In the laboratory, Al (Fm-3m) shows a shear modulus of 26.1 GPa. According to lab measurements, Nb2AlC (P63/mmc, polycrystal) has a shear modulus of 117 GPa. In the laboratory, LaNi4Al (P6/mmm) shows a shear modulus of 54.1 GPa. According to lab measurements, ZrC0.94 (Fm-3m, 300 K) has a shear modulus of 170 GPa. In the laboratory, FeS2 (Pa-3, 295 K) shows a shear modulus of 125.7 GPa. According to lab measurements, Ca(HO)2 (P-3m1) has a shear modulus of 20.9 GPa. According to lab measurements, NaCl (Fm-3m) has a shear modulus of 14.6 GPa. According to lab measurements, CeO2 (Fm-3m, ceramic, cubic fluorite) has a shear modulus of 82.7 GPa. According to lab measurements, Li (Im-3m) has a shear modulus of 4.4 GPa. According to lab measurements, Fe2SiO4 (Fd-3m) has a shear modulus of 73.6 GPa. In the laboratory, MnAlCu2 (Fm-3m, 300 K) shows a shear modulus of 50.9 GPa. In the laboratory, B6P (R-3m, polycrystal) shows a shear modulus of 205 GPa.